Laboratory data

Measurements on Cs3Fe2Br9 (P63/mmc, by magnetic susceptibility) yield a Néel temperature of 13 K. Measurements on Mn5O8 (C2/m, roughly) yield a Néel temperature of 136 K. By experiment, one obtains for Co10Ge3O16 (R-3m, with a slight distortion of the structure, by magnetometry and heat capacity, on a polycrystal) a Néel temperature of 203 K. Measurements on GdNiAl4 (Cmcm, of the Gd moments, by magnetisation and specific heat, for Gd) yield a Néel temperature of 24.7 K. Measurements on NaGdO2 (I41/amd) yield a Néel temperature of 2.4 K. Measurements on DyRh2Si2 (I4/mmm, of the Dy moments, by magnetic susceptibility, on a single crystal, for Dy) yield a Néel temperature of 55 K. Measurements on RbCoCl3 (P63/mmc, by Mössbauer spectroscopy) yield a Néel temperature of 28 K. By experiment, one obtains for AuCu4Gd (F-43m, from resistivity and thermoelectric power) a Néel temperature of 10.9 K. Measurements on EuFe2As2 (I4/mmm, of the Fe moments, from the electrical resistivity, on a single crystal, for Fe) yield a Néel temperature of 189 K. By experiment, one obtains for UTl3 (Pm-3m, roughly) a Néel temperature of 90 K. By experiment, one obtains for CuCrP2S6 (P21/c, of the Cr moments, for Cr) a Néel temperature of 32 K. Measurements on Cr2FeSe4 (C2/m, roughly, from a cusp in the magnetisation, on a polycrystal) yield a Néel temperature of 222 K. Measurements on EuIn4Ni (Cmcm, of the Eu moments, for Eu) yield a Néel temperature of 16 K. By experiment, one obtains for Ta2NiO6 (P42/mnm, from the heat capacity, on a pressed powder) a Néel temperature of 10.3 K. Measurements on Cu2MnSnS4 (I-42m, of the Mn moments, by neutron diffraction and magnetic susceptibility, on a single crystal, for Mn) yield a Néel temperature of 8.8 K. By experiment, one obtains for Rh2SnU2 (P4/mbm) a Néel temperature of 25 K.